Bandgap
- Cu3AsS3: 1.0 eV
- In4S5: 0.9 eV
- LiBa2InS4: 3.05 eV
- K2Cu2GeS4: 2.3 eV
- K2BaP2S6: 4.1 eV
- NaSn0.5Mn0.5S2: 0.7 eV